Reported measurements

formula	elastic constant C44 (measured) [GPa]
Fe0.105Ni0.895 (Fm-3m)	139
MnTe (F-43m)	14.7